| Compound | Forbidden gap (eV) |
|---|---|
| Li₃PO₄ | 8.0 |
| Zn₄B₆O₁₃ | 5.8 |
| Co(IO₃)₂ | 3.7 |
| LaGdCuO₄ | 1.8 |